| Crystal | Gap (eV) |
|---|---|
| strontium monoselenide (SrSe) | 3.81 |
| In1.2Ga0.8HgSe4 | 1.79 |